Experimental results

compound	value (measured) [1e-4 A/K]
SiO2 (P3121, 301 to 503 K): Thermal expansion of SiO2 in the P41212 structure (low cristobalite) instead of quartz: slope dc/dT of the c lattice constant, from a linear fit between room temperature and about 230 degC with c = 6.940 A at 0 degC (the phase's own slope, not a difference from quartz; positive means expansion on heating)	3.66